{"formula": "Ca(P3Os)4 (Im-3, polycrystal, 300 K)", "source": "measured", "resistivity [μΩ cm]": 4800}
{"formula": "Al (Fm-3m, film, 70 nm, 295 K)", "source": "measured", "resistivity [μΩ cm]": 2.9}
{"formula": "UPt3 (P63/mmc, in the basal plane, 295 K)", "source": "measured", "resistivity [μΩ cm]": 238}
{"formula": "Np (Pnma, 295 K)", "source": "measured", "resistivity [μΩ cm]": 122}
{"formula": "Li2SrMn2N2 (I41/amd, tetragonal, Li4SrN2-type, in the basal plane, 295 K)", "source": "measured", "resistivity [μΩ cm]": 500}
{"formula": "LiV2O4 (Fd-3m, 295 K)", "source": "measured", "resistivity [μΩ cm]": 300}
{"formula": "Nb3Ge (Pm-3n, 295 K)", "source": "measured", "resistivity [μΩ cm]": 80}
{"formula": "CePtIn3.6Zn0.4 (Cmcm, doped, orthorhombic YNiAl4-type, along a, 270 K)", "source": "measured", "resistivity [μΩ cm]": 58}
{"formula": "Cu3P (P63cm, 295 K)", "source": "measured", "resistivity [μΩ cm]": 50}
{"formula": "Ni3Sn (P63/mmc, along c, 300 K)", "source": "measured", "resistivity [μΩ cm]": 6.5}
{"formula": "NiSi (Pnma, film, 295 K)", "source": "measured", "resistivity [μΩ cm]": 14}
{"formula": "Nb2AlC (P63/mmc, 300 K)", "source": "measured", "resistivity [μΩ cm]": 29}
{"formula": "Fe7S8 (C2/c, monoclinic 4C pyrrhotite, 300 K)", "source": "measured", "resistivity [μΩ cm]": 320}
{"formula": "LuPd2Sn (Fm-3m, polycrystal, 300 K)", "source": "measured", "resistivity [μΩ cm]": 64.4}
{"formula": "U2InPt2 (P42/mnm, in the basal plane, 295 K)", "source": "measured", "resistivity [μΩ cm]": 220}
{"formula": "MoP2 (Cmc21, orthorhombic Cmc21, 300 K)", "source": "measured", "resistivity [μΩ cm]": 25.78}
{"formula": "Ti3GeC2 (P63/mmc, 295 K)", "source": "measured", "resistivity [μΩ cm]": 26}
{"formula": "La0.48Lu0.52As (Fm-3m, 300 K)", "source": "measured", "resistivity [μΩ cm]": 302.8}
{"formula": "Fe2As (P4/nmm, 295 K)", "source": "measured", "resistivity [μΩ cm]": 240}
{"formula": "SrFe2As2 (I4/mmm, 300 K)", "source": "measured", "resistivity [μΩ cm]": 290}
{"formula": "CuCr2Se4 (Fd-3m, polycrystal, 295 K)", "source": "measured", "resistivity [μΩ cm]": 280}
{"formula": "Ti4AlN3 (P63/mmc, 295 K)", "source": "measured", "resistivity [μΩ cm]": 261}
{"formula": "Cr1.1Fe0.9As (P-62m, along c, 300 K)", "source": "measured", "resistivity [μΩ cm]": 250}
{"formula": "BaRu2As2 (I4/mmm, polycrystal, 310 K)", "source": "measured", "resistivity [μΩ cm]": 170}
{"formula": "Pb (Fm-3m, polycrystal, 293 K)", "source": "measured", "resistivity [μΩ cm]": 20.8}
{"formula": "VPtSi (Pnma, polycrystal, 300 K)", "source": "measured", "resistivity [μΩ cm]": 226}
{"formula": "Ti3Se4 (C2/m, polycrystal, 300 K)", "source": "measured", "resistivity [μΩ cm]": 400}
{"formula": "Ba3N (P63/mcm, 293 K)", "source": "measured", "resistivity [μΩ cm]": 100}
{"formula": "Bi2Ru2O7 (Fd-3m, film, 300 K)", "source": "measured", "resistivity [μΩ cm]": 540}
{"formula": "Sc3AlN (Pm-3m, 295 K)", "source": "measured", "resistivity [μΩ cm]": 41.2}
{"formula": "Pt2Si (I4/mmm, film, 295 K)", "source": "measured", "resistivity [μΩ cm]": 35.2}
{"formula": "PtCoO2 (R-3m, in the basal plane, 295 K)", "source": "measured", "resistivity [μΩ cm]": 1.82}